| compound | unit cell, measured |
|---|---|
| ZrTiO4 (Pbcn, ceramic, orthorhombic alpha-PbO2 type, disordered) | b = 5.477 Å |
| HPbC2SN3 (Pbca, 296 K) | a = 8.483 Å, b = 13.029 Å, c = 8.858 Å, 15.30 Å³ per atom |
| GaSbO4 (P42/mnm) | a = 4.59 Å |
| LaRh6Ge4 (P-6m2) | a = 7.158 Å, c = 3.873 Å |
| MnHCO3 (P21/c, 120 K) | 10.39 Å³ per atom |
| InCuS2 (P63mc) | a = 3.906 Å, c = 6.429 Å |
| La0.9Ba0.1FeO3 (Pnma, 295 K) | b = 7.854 Å |
| K4V2O7 (C2/m, powder) | a = 10.222 Å, b = 6.231 Å, c = 7.282 Å |
| Ba0.99Sr0.01SO4 (Pnma) | a = 8.879 Å, b = 5.454 Å, c = 7.154 Å |
| SiH12C4O3 (P21/c, 100 K) | 9.08 Å³ per atom |
| GdN (Fm-3m, rocksalt) | a = 4.998 Å |
| Zn0.64Cd0.36Te (F-43m, film) | a = 6.232 Å |
| TiCl3 (P63/mcm) | a = 6.27 Å, c = 5.82 Å, 24.77 Å³ per atom |
| K2Mo6S6 (P63/m) | a = 8.82 Å, c = 4.44 Å |
| Ag0.052Pd0.948 (Fm-3m, 230 nm) | a = 3.896 Å |
| Ba6In5N (R-3c, 293 K) | a = 8.234 Å, c = 44.12 Å, 35.98 Å³ per atom |
| ErSi2Ru2 (I4/mmm) | a = 4.026 Å, c = 9.813 Å, 15.91 Å³ per atom |
| Y2CBr2 (P-3m1, powder) | a = 3.74 Å, c = 9.75 Å |
| SnBiSbTe4 (R-3m) | a = 4.356 Å, c = 41.531 Å |
| Nd2O3 (Ia-3) | a = 11.072 Å, 16.97 Å³ per atom |
| PH17C4S2N8O4 (P-1, 295 K) | 9.70 Å³ per atom |
| CaAgAs (P-62m, powder, hexagonal ordered-Fe2P type, 300 K) | a = 7.213 Å, c = 4.272 Å |
| C (Pnnm) | a = 9.843 Å, b = 14.745 Å, c = 9.092 Å, 11.00 Å³ per atom |
| AlICl6 (P21) | 28.75 Å³ per atom |
| C15H23 (P-1, 100 K) | 7.95 Å³ per atom |
| BaZnSi (P63/mmc) | a = 4.387 Å, c = 9.683 Å, 26.90 Å³ per atom |
| Li4TeO5 (P-1) | 9.12 Å³ per atom |
| Ni3(PO4)2 (P21/c, powder) | a = 5.831 Å, b = 4.698 Å, c = 10.11 Å |
| Li5SbO5 (C2/m, powder) | a = 9.724 Å, b = 3.984 Å, c = 5.792 Å |
| C5H5ON3 (P-1, 10 K) | 9.55 Å³ per atom |
| Sr5In3 (I4/mcm) | a = 8.744 Å, c = 16.429 Å, 39.25 Å³ per atom |
| Cu3P (P-3c1) | a = 6.992 Å, c = 7.17 Å, 12.65 Å³ per atom |